Reported measurements

formula	saturation moment per atom (measured) [μB]
Ni (Fm-3m)	0.62
Pr3Co11B4 (P6/mmm)	0.64
UAuBi2 (P4/nmm, 1.8 K)	0.31
CrSb2 (I4/mcm)	0.4
Co2.09Mn1.01Ge0.9 (Fm-3m, 4.2 K)	1.2
EuMg2Bi2 (P-3m1, trigonal CaAl2Si2-type, 2 K)	1.4
SmMn2Ge2 (I4/mmm, ThCr2Si2-type body-centred tetragonal)	0.82
MnB (Cmcm, 10 K)	0.77
Co2TiSi (Fm-3m, L2_1 Heusler, 5 K)	0.49
CaCo1.86As2 (I4/mmm, along c)	0.12
EuCuSb (P63/mmc, hexagonal ABC-type layered, 2 K)	2.2
Sr2FeMoO6 (I4/m, ceramic, B-site ordered tetragonal double perovskite, 5 K)	0.38
Ba2FeSi2O7 (P-421m, tetragonal melilite, 0.6 K)	0.32
YMn6Sn5.45Ga0.55 (P6/mmm, doped, hexagonal P6/mmm kagome (166 type), along a, 1.8 K)	0.76
EuAl1.32Ga2.68 (I4/mmm, 1.8 K)	1.4
Fe3.155Co0.145Ge (P63/mmc, 5 K)	1.5
MnB (Pnma)	0.93